Values from experiment

formula	value (experimental) [at.% Ga]
Al3Ni2 (P-3m1, 973 K): Approximate solubility limit of Ga replacing Al in Al3Ni2 at 700 °C, as atomic % of all atoms: the Al-rich edge of a two-phase gap that spans about 30 to 50 at.% Ga on the Ni2Al3-Ni2Ga3 line (a solubility, not an enthalpy)	30